Reported measurements

CuFeS2 (I-42d, ceramic, tetragonal chalcopyrite, 300 K) was studied experimentally, and its longitudinal speed of sound equals 4.72 km/s.
As measured, Ca2.99Mg0.01Fe1.92Al0.08Si3O12 (Ia-3d) is found to have a longitudinal speed of sound of 8.51 km/s.